ZnCu1.6Ag0.4SnSe4's forbidden gap is about 0.95 eV. Cs2HgSn3S8 is a semiconductor whose forbidden gap is 2.72 eV. What is the forbidden gap of YbPd2Sn? It has none, as it is a metal. It takes around 0.81 eV to lift an electron across the forbidden gap of Ag2SnSe3.